Some typical values of the gap are 0 eV for Al2Cu, 8.1 eV for AlPO4, 0 eV for Al, 0 eV for LaAlGe, 0 eV for V3Al and 12.65 eV for LiCaAlF6.